How wide is the band gap in CuBr? It's 2.99 eV.

How wide is the band gap in CsSnBr2.01Cl0.99? It's 2.1 eV.

How wide is the band gap in Cs₃Bi₂I₆Br₃? It's 2.05 eV.

Take the band gap of Rb₂TeBr₆ to be 2.19 eV.

Cs2SnI3.18Br2.82 possesses a band gap of approximately 1.52 eV.

PbSbO₂Br has a 2.67 eV band gap.